Bandgap
- Pb14As6S23: 1.38 eV
- In0.82Ga0.18As: 0.54 eV
- Tl2Sn(AsSe3)2: 1.08 eV
- As0.41P0.59: 0.19 eV